ZrB2 (P6/mmm, 300 K) by measurement -> elastic constant C44 247.5 GPa
Al2SiO4.58F1.42H0.58 (Pnma) by measurement -> elastic constant C44 131.9 GPa
ZnP2 (P43212, by ultrasound, on a single crystal) by measurement -> elastic constant C44 42.9 GPa
Mg0.22Fe0.78O (Fm-3m) by measurement -> elastic constant C44 63.42 GPa
MnAs (P63/mmc) by measurement -> elastic constant C44 37 GPa
Lu (P63/mmc, 295 K) by measurement -> elastic constant C44 26.8 GPa
FeBiO3 (R3c, by acoustic pump-probe spectroscopy, on a single crystal) by measurement -> elastic constant C44 40 GPa
Ta0.904W0.096 (Im-3m, 298 K) by measurement -> elastic constant C44 84.27 GPa
Zr (P63/mmc, 300 K) by measurement -> elastic constant C44 32.07 GPa
Pu0.98Ga0.02 (Fm-3m) by measurement -> elastic constant C44 30.53 GPa
Te (P3221) by measurement -> elastic constant C44 31 GPa
EuO (Fm-3m, 78 K) by measurement -> elastic constant C44 54.2 GPa